The accepted value for the band gap of K6Sb12O18(SbS3)2 is 2.25 eV.

The valence and conduction bands of IrSb2 are separated by around 0.98 eV.

It takes approximately 1.1 eV to lift an electron across the band gap of sodium antimonide (Na3Sb).

GST225 (Ge2Sb2Te5) is a semiconductor whose band gap is 0.5 eV.

RuSb has no band gap: it is a metal.

Ba2DySbO6 is a wide-gap material. Its band gap is about 4.52 eV.